Table 1. Band gap of some solids
Material	E_g (eV)
YPd2Si2	0
Co2Si	0